ReSeS possesses a band gap of 1.39 eV.

In8S2.82Te12.18 is a semiconductor whose band gap is 1.12 eV.